Measurements on Cu2CoSnS4 (I-42m, powder) yield a unit cell of a = 5.396 Å, c = 10.789 Å.